| Material | E_g (eV) |
|---|---|
| SrPtAs | 0 |
| SrPtGe3 | 0 |
| Sr2TiO3F2 | 3.36 |
| RhTa | 0 |
| Mn4Ta2O9 | 3.5 |
| CsNdTa2O7 | 4.4 |